LaPd2B2C has a band gap of 0 eV. It is a metal.

LuCoC2 is a metal (E_g = 0 eV).

C (diamond) possesses a band gap of 5.47 eV.

The band gap of Nb2GeC is 0 eV, as it is metallic.

SnC2(SN)2 is a wide-gap material. Its band gap is 3.37 eV.

C6Li is metallic, so its band gap is 0 eV.